U₃Sb₄Rh₃ has a gap of 0 eV. It is a metal. U₃Ir is metallic, so its gap is 0 eV. UCo₂ has no gap: it is a metal. The gap of Ru₂UZn₂₀ is 0 eV, as it is metallic.